Nb3Be is a metal, with no band gap. FeBe2 has no band gap: it is a metal. The band gap of UBe13 is 0 eV, as it is metallic. Cd0.97Be0.03Te is a semiconductor whose band gap is 1.61 eV.